What is the band gap of Cd0.9Be0.1Te? It is about 1.72 eV. Going from Cd0.37Zn0.63Se to cesium cadmium bromide, the band gap rises from 2.23 eV to 4.1 eV. Consider CaLa2Ti3O10, which has a band gap of 3.4 eV.